The band gap in CdTm₂S₄ amounts to 2.4 eV. For Tm(IO₃)₃, the band gap is about 4.1 eV.